The valence and conduction bands of Ba2Mg(BO2)6 are separated by approximately 6.97 eV. With a band gap of 3.54 eV, LiBa2GaS4 is a wide-gap material. BaCdGeSe4 is characterized by a band gap of approximately 1.77 eV. YBa2Cu3O6 is known to have a band gap of 1.7 eV. Take the band gap of Ba3In2O6 to be around 2.8 eV. Ba3NaN is a metal (E_g = 0 eV).